VI3 is a semiconductor with a band gap of about 0.7 eV. The conduction band of TlI lies about 2.8 eV above its valence band. The band gap in BiTeI amounts to 0.38 eV. Ce3I(SiS4)2 possesses a band gap of 2.92 eV. With a band gap of approximately 2.25 eV, Hg3S2I2 is a semiconductor. ZrI2 is a narrow-gap material whose band gap is approximately 0.1 eV. The accepted value for the band gap of Ba1.8H2.6I is around 3.1 eV. The accepted value for the band gap of BiI is 0.14 eV. With a band gap of 1.4 eV, CsSnI2Br is a semiconductor. The accepted value for the band gap of CuH3C4IN is approximately 2.28 eV.